Ba3SnSb2Se8 has a gap of approximately 0.97 eV.

Nb4Sn is a metal (Eg = 0 eV).